TaPdTe5 is a metallic conductor, and has no band gap.

La3Pd5Si is a metallic conductor, and has no band gap.

E_g(Cs2PdBr6) = 1.6 eV.

The valence and conduction bands of SrPd3O4 are separated by 0.22 eV.

YbPd has a band gap of 0 eV. It is a metal.

The valence and conduction bands of PdSe are separated by approximately 0.2 eV.

CePdIn is a metallic conductor, and has no band gap.

The band gap of Pd3Sn2 is 0 eV, as it is metallic.

AsPd5 has a band gap of 0 eV. It is a metal.

Cu3Pd is a metal, with no band gap.